Sn1.03Te possesses a band gap of about 0.21 eV.

Take the band gap of Zn2Te3O8 to be approximately 3.75 eV.

The valence and conduction bands of BiGaTeO6 are separated by around 3.49 eV.

The conduction band of Rb2Te lies 3.3 eV above its valence band.

With a band gap of 4.4 eV, Ba3Zn6(TeO6)(Si2O7)2 is a wide-gap material.

LaTe3 has a band gap of 0 eV. It is a metal.